Reported measurements

| composition | ordered moment [μB], experimental |
|---|---|
| Sb1.969Cr0.031Te3 (R-3m, doped, tetradymite, for Cr, 2 K) | 3.5 |
| NdCuAs2 (P4/nmm, powder, ZrCuSi2 type, for Nd, 0.4 K) | 3 |